formula	pressure derivative of the bulk modulus (experimental)
DyMnO3 (Pnma, at room temperature, by x-ray diffraction under pressure, on a powder)	3.7
Ir (Fm-3m, by x-ray diffraction under pressure, on a powder)	5.3
Ta (Im-3m, by ultrasound up to 0.5 GPa)	3.83
BP (F-43m, at 300 K, by x-ray diffraction under pressure, on a single crystal)	3.3
Ce2RhIn8 (P4/mmm, at 295 K, by high-pressure x-ray diffraction, on a powder)	3.85
KFe2As2 (I4/mmm, at room temperature, by x-ray diffraction under pressure, on a powder)	6.1